The band gap is 0 eV for UAlRh, 0 eV for uranium metal, 0 eV for UPt5, 0 eV for uranium arsenide (UAs), 3.17 eV for cesium hexachlorouranate(IV) (Cs2UCl6), 0 eV for USnAu, 0 eV for uranium dibismuthide (UBi2), 0.1 eV for U3Bi4Ni3, 0 eV for UAu2Al and 0 eV for UPd2In.